Laboratory data

compound & method & unit cell \\
\hline
Ba0.9La0.1SnO3 (Pm-3m) & experiment & a = 4.121 Å \\
Mn4Nb2O9 (P-3c1) & experiment & a = 5.335 Å, c = 14.32 Å, 11.77 Å³ per atom \\
MnSbPt (F-43m) & experiment & a = 6.21 Å, 19.96 Å³ per atom \\
In0.67Ga0.33As (F-43m) & experiment & a = 5.926 Å \\
LiNi0.5Mn1.5O4 (P4332, powder, cation-ordered cubic spinel, 300 K) & experiment & a = 8.164 Å \\
InGaCu2(SeS)2 (I-42d) & experiment & a = 5.6 Å, c = 11.06 Å \\
TmAu3 (Pmmn) & experiment & a = 5.068 Å, b = 6.03 Å, c = 4.93 Å, 18.83 Å³ per atom \\
I (Cmce) & experiment & a = 7.255 Å, b = 4.795 Å, c = 9.78 Å, 42.53 Å³ per atom \\
K3Bi2As3O12 (C2/c, 293 K) & experiment & 15.38 Å³ per atom \\
YbAlO3 (Pnma, 295 K) & experiment & a = 5.331 Å, b = 7.313 Å, c = 5.126 Å \\
Pr(MnGe)2 (I4/mmm) & experiment & a = 4.123 Å, c = 10.92 Å \\
SnO2 (P42/mnm, rutile) & experiment & a = 4.737 Å, c = 3.186 Å \\
Rh0.5Pd0.5 (Fm-3m, fcc solid solution, 300 K) & experiment & a = 3.845 Å \\
C5HIOS (P21/c, 100 K) & experiment & 19.90 Å³ per atom \\
Li2Cu0.925Fe0.05O2 (Immm, 295 K) & experiment & a = 3.657 Å, b = 2.858 Å, c = 9.38 Å \\
Nb2VSn (Pm-3n) & experiment & a = 5.171 Å \\
TiSi2 (P6222, film) & experiment & a = 4.71 Å, c = 6.53 Å \\
SrAgBi (P63/mmc) & experiment & a = 4.876 Å, c = 8.48 Å, 29.10 Å³ per atom \\
C8N2ClF3 (P21/c) & experiment & 14.86 Å³ per atom \\
Hg2P3Cl (C2/c) & experiment & c = 7.591 Å \\
V3Ga0.435Sb0.565 (Pm-3n, 295 K) & experiment & a = 4.896 Å \\
U3Ni3Sn4 (I-43d, bcc U3Ni3Sn4 structure, 300 K) & experiment & a = 9.352 Å \\
Rb3V2Br9 (P63/mmc, 296 K) & experiment & a = 7.397 Å, c = 18.609 Å \\
CoS2 (Pa-3, 295 K) & experiment & a = 5.538 Å, 14.16 Å³ per atom \\